Laboratory data

- CaMg(CO3)2 (R-3, 298.15 K): standard entropy (measured) 155.2 J/(mol K)
- CsCl (Pm-3m, 298.15 K): standard entropy (measured) 101 J/(mol K)
- Li7Sn2 (Cmmm, 298 K): standard entropy (measured) 242.4 J/(mol K)
- Yb2O3 (Ia-3, 298.15 K): standard entropy (measured) 133.1 J/(mol K)
- CaTiSiO5 (P21/c, 298.15 K): standard entropy (measured) 129.2 J/(mol K)
- PbO2 (P42/mnm, powder, PbO2-I, 298 K): standard entropy (measured) 71.79 J/(mol K)
- Zn2Te3O8 (C2/c, powder, 298.15 K): standard entropy (measured) 299.3 J/(mol K)
- KReO4 (I41/a, 298.15 K): standard entropy (measured) 164.7 J/(mol K)
- NiS (R3m, 298.15 K): standard entropy (measured) 53 J/(mol K)
- SrO (Fm-3m, 298.15 K): standard entropy (measured) 54.4 J/(mol K)
- InSe (P63/mmc, 298.15 K): standard entropy (measured) 82.2 J/(mol K)
- CdSO4 (Pmn21, 298.15 K): standard entropy (measured) 123.1 J/(mol K)